Some typical values of the band gap are 2.42 eV for CoTeO₄ and 0 eV for CoGe.